Some typical values of the band gap are 2.56 eV for LaSO and 0 eV for LaIrGe3.